Measured properties

According to lab measurements, Ca3Al2O6 (Pa-3) has a nanoindentation hardness of 10.8 GPa.

According to lab measurements, ErVB4 (Pbam, polycrystal, 98% dense, load 0.603 N) has a nanoindentation hardness of 21 GPa.

According to lab measurements, Ga2O3 (Pna21, (001) face) has a nanoindentation hardness of 17.5 GPa.

In the laboratory, TiBe12 (I4/mmm, polycrystal) shows a nanoindentation hardness of 14.9 GPa.

In the laboratory, Ni (Fm-3m, (100) face) shows a nanoindentation hardness of 0.94 GPa.

In the laboratory, ZnS (F-43m) shows a nanoindentation hardness of 1.9 GPa.

In the laboratory, GaN (F-43m, film) shows a nanoindentation hardness of 22 GPa.

According to lab measurements, TiSi (Pnma, polycrystal, load 0.05 N) has a nanoindentation hardness of 18.5 GPa.

According to lab measurements, Cu3Sn (Pmmn) has a nanoindentation hardness of 6.2 GPa.

In the laboratory, BaGa2GeSe6 (R3) shows a nanoindentation hardness of 4.1 GPa.

According to lab measurements, Ti3Mo7 (Im-3m) has a nanoindentation hardness of 5.8 GPa.

In the laboratory, AuSn4 (Aea2, polycrystal) shows a nanoindentation hardness of 1.2 GPa.